Values from experiment

[experimental] Te2Mo (P21/m): Temperature of the structural transition between trigonal prismatic 2H (alpha) MoTe2, stable below it, and monoclinic P21/m (beta, 1T') MoTe2, stable above it, for material that is not Te-deficient: value = 820 degrees C